Some typical values of the bandgap are 2.18 eV for Li₃GaP₂ and 4.4 eV for Li₃AlN₂.